Li2GeO3 has a 6.0 eV band gap. Li2O possesses a band gap of approximately 8.0 eV. Li3TaO4 exhibits a band gap of about 4.65 eV. How wide is the band gap in Cs2LiVO4? It's around 3.7 eV. LiCu3TiTe4 possesses a band gap of 1.34 eV. Li4SnS4 is a wide-gap material. Its band gap is about 3.54 eV.